Table 4. Gap of some solids
Material	Eg (eV)
Cd0.9766Zn0.0234Te	1.51
CdSe0.4Te0.6	1.4
TeO2	3.8
Cd0.9Zn0.1Te	1.57